Table 1. Band-gap energy of some solids
Material	$E_g$ (eV)
La(FeP)₂	0
SrP₂	1.3
ZnSnP₂ (chalcopyrite)	1.66
Ag₆Ge₁₀P₁₂	0.76
CeCd₃P₃	0.75
Mo₈P₅	0